VI3 is a semiconductor whose gap is approximately 0.7 eV. CsI3 is a semiconductor. Its gap is about 1.79 eV.